CaCuO₂ is a semiconductor whose bandgap is about 1.5 eV. It takes approximately 9.0 eV to lift an electron across the bandgap of boron trioxide. Ti0.995V0.005O2 is known to have a bandgap of 3.21 eV. What is the bandgap of Ti0.993V0.007O2? It is 3.18 eV. Li₂GeTeO₆ has a bandgap of 4.65 eV. It takes 3.82 eV to lift an electron across the bandgap of Ga1.2In0.8O3. Molybdic oxide has a bandgap of 3.0 eV. PbBiO₂Cl has a 2.55 eV bandgap. CuGa0.3Al0.7O2 exhibits a bandgap of 2.1 eV. Calcium niobium oxynitride (CaNbO₂N) exhibits a bandgap of around 2.0 eV.